The bandgap is 3.28 eV for Cs3Bi2Cl9 and 0 eV for Bi4Rh.